The accepted value for the band gap of SrSiN2 is 4.2 eV. Take the band gap of lithium gallium nitride to be around 4.15 eV. How wide is the band gap in trisilicon tetranitride? It's around 5.05 eV. With a band gap of about 3.21 eV, Zn2NCl is a wide-gap material. What is the band gap of Al5C3N? It is approximately 2.2 eV. Going from BaSiN2 to aluminium nitride, the band gap rises from 4.1 eV to 6.2 eV. For C24H56BiI9N4, E_g = 1.58 eV. Cerium(III) nitride is a metallic conductor, and has no band gap. Ca6Sb0.94Bi1.06N2 is a semiconductor. Its band gap is around 1.1 eV.